Table 4. Forbidden gap of some solids
Material	Eg (eV)
MnZn(GeN₂)₂	2.6
GeS	1.65
Ge₃₈Sb₈I₈	1.16
Cu₆Ge₆O₁₈	3.47
CuY₃GeS₇	2.12
Cu0.645Ga0.615Ge0.38S2	2.28
LaPt₄Ge₁₂	0
Cu1.96Zn0.99Ge0.28Si0.74Se4	1.86
Ce(AgGe)₂	0
Cu1.97Zn0.98Ge0.09Si0.93Se4	2.04